La4Ti3O12 has a 3.9 eV band gap.

E_g(LaBr3) = 5.3 eV.